- MoN (P63mc, powder): Solubility limit of Nb replacing Mo in hexagonal δ-MoN made at 2.5 GPa and 1600 °C: the largest Nb share of the metal sites, reported as 46–47 mol% (lower end given); more Nb brings in the cubic δ-NbN-type phase: value (measured) 46 mol% Nb